Mg2Ge0.4Si0.6
Band gap: 0.75 eV

Sr₂ZnGe₂O₇
Band gap: 4.31 eV

magnesium germanium phosphide
Band gap: 2.0 eV

TaIrGe
Band gap: 1.64 eV

GeS0.39Se0.61
Band gap: 1.33 eV

GePt
Band gap: 0 eV